The accepted value for the bandgap of HfGeTe4 is 0.6 eV. Li2ZnGeS4 is known to have a bandgap of around 4.07 eV. Take the bandgap of Cd4GeSe6 to be 1.77 eV. Hg2GeTe4 ($E_g$ = 0.4 eV) is a narrow-gap material. Another example is Li2In2GeSe6, with a bandgap of around 2.3 eV. Li4GeS4 has a bandgap of approximately 4.13 eV. Cu6Ge6O24H12 is a wide-gap material whose bandgap is about 3.76 eV. The bandgap of Co2Ge is 0 eV, as it is metallic. The accepted value for the bandgap of Ge3Bi2Te6 is 0.24 eV. The bandgap of Ta5Ge3 is 0 eV, as it is metallic.